MgBi₂O₆ is a semiconductor with a gap of around 1.8 eV.

Cu₃BiS₃'s gap is 1.2 eV.

BiNa is metallic, so its gap is 0 eV.

The conduction band of RbBiS₂ lies about 1.36 eV above its valence band.

The gap of yttrium palladium bismuthide is around 0.1 eV.

What is the gap of Cs₂BiAgCl₆? It is approximately 2.77 eV.

It takes 0.3 eV to lift an electron across the gap of silver bismuth ditelluride.

Caesium bismuthide (Cs₃Bi) exhibits a gap of 0.5 eV.

The gap in Bi1.5Sb0.5Te1.7Se1.3 amounts to 0.24 eV.

The gap in Cs1.96K0.04AgBiBr6 amounts to approximately 1.75 eV.